The gap of PdSbTe is 0 eV, as it is metallic.

PdTe has no gap: it is a metal.

What is the gap of Ce3PdIn11? It has none, as it is a metal.

U2Pd2In is a metallic conductor, and has no gap.

It takes around 1.6 eV to lift an electron across the gap of PdS.

For TmSbPd, the gap is approximately 0.09 eV.